Values from experiment

[experimental] MoNbV (Im-3m): shear modulus = 61.1 GPa
[experimental] Mg0.943Fe0.045Al0.023Si0.988O3 (Pnma, doped, orthorhombic perovskite (Pbnm), 300 K): shear modulus = 165 GPa
[experimental] VPd3 (I4/mmm): shear modulus = 75.5 GPa
[experimental] Cu3Sn (Cmcm, polycrystal): shear modulus = 41.69 GPa